Ag2ZnSiS4 has a 3.28 eV energy gap.

The energy gap of Ag6Ge10P12 (0.76 eV) is narrower than that of silver(I) bromide (2.6 eV).

Silver aluminium diselenide (E_g = 2.55 eV) is a semiconductor.

Ag3Sn is a metal, with no energy gap.

AgAl0.2Ga0.8O2 is known to have an energy gap of approximately 2.31 eV.

What is the energy gap of Cu0.55Ag0.4InTe2? It is approximately 0.89 eV.

Ag5SbS4 is a semiconductor. Its energy gap is approximately 1.6 eV.

Ag2PbGeS4 (E_g = 1.68 eV) is a semiconductor.

What is the energy gap of AgTh2? It has none, as it is a metal.